| Material | E_g (eV) |
|---|---|
| CuAlBr3Cl | 4.39 |
| CsTl0.9Cl3 | 2.5 |